CsHgSbSe3 is characterized by an energy gap of 1.65 eV.

Nb3Se5Cl7 ($E_g$ = 1.49 eV) is a semiconductor.

What is the energy gap of AgBiSeO? It is 0.95 eV.

The energy gap of Ba2AsSbSe5 is 1.43 eV.